The forbidden gap is 3.34 eV in nickel(II) aluminate, against 1.8 eV in Sr2Ti0.6Mn0.4O4.